| Crystal | E_g (eV) |
|---|---|
| BS | 3.1 |
| Hf3SeS5 | 1.73 |